URuAl is a metal, with no energy gap. What is the energy gap of U2Pt2In? It has none, as it is a metal. UPt2Sn is a metallic conductor, and has no energy gap. URu2Si2 has no energy gap: it is a metal. USnAu is a metallic conductor, and has no energy gap. UGe3 is a metallic conductor, and has no energy gap.